Laboratory data

## Er2Mn2O7 (Fd-3m)
Lab-measured results
unit cell: a = 9.88 Å, 10.9 Å³ per atom

## Ba3P2O8 (R-3m)
Lab-measured results
unit cell: a = 5.6 Å, c = 21 Å, 14.6 Å³ per atom

## NdMgNi4 (F-43m, powder)
Lab-measured results
unit cell: a = 7.08 Å

## FeO (R-3m, 12 K)
Lab-measured results
unit cell: a = 3.04 Å, c = 7.55 Å, 10.0 Å³ per atom

## ZrFe6Ge4 (R-3m, powder)
Lab-measured results
unit cell: a = 5.08 Å, c = 20.09 Å

## Al0.219Ga0.781As (F-43m, 293 K)
Lab-measured results
unit cell: a = 5.66 Å

## Ca2CoOsO6 (P21/c, powder, 10 K)
Lab-measured results
unit cell: a = 5.38 Å, b = 5.57 Å

## YbCuW2O8 (P2/c)
Lab-measured results
unit cell: 12.1 Å³ per atom

## H10C6N2O (P21/c, 100 K)
Lab-measured results
unit cell: 8.5 Å³ per atom

## NiSe (R3m)
Lab-measured results
unit cell: a = 10.01 Å, c = 3.28 Å

## C6H9O2N3 (P212121, 5 K)
Lab-measured results
unit cell: a = 5.15 Å, b = 7.19 Å, c = 18.85 Å, 8.7 Å³ per atom

## TbRh6Ge4 (P-6m2)
Lab-measured results
unit cell: c = 3.8 Å

## TlCdN3O6 (Pm-3)
Lab-measured results
unit cell: a = 5.34 Å, 13.8 Å³ per atom

## C20H12N2O8 (P-1, 296 K)
Lab-measured results
unit cell: a = 10.22 Å, b = 12.32 Å, c = 3.8 Å

## C9H2F2N2S2 (P-1, 93 K)
Lab-measured results
unit cell: 12.1 Å³ per atom

## K3AlAs2 (P-1)
Lab-measured results
unit cell: 31.6 Å³ per atom